Experimental results

compound	unit cell (measured)
CdAu (Pm-3m)	a = 3.32 Å, 18.30 Å³ per atom